Germanium(II) iodide (GeI₂) is characterized by a band gap of 2.59 eV. Another example is KEuGeS₄, with a band gap of 1.71 eV. What is the band gap of BaGe₃? It has none, as it is a metal. Pb0.97Ge0.03Se possesses a band gap of 0.25 eV. The band gap of Cu2GeS2.4Se0.6 is around 1.57 eV. The band gap of Pr₂Rh₃Ge₅ is 0 eV, as it is metallic.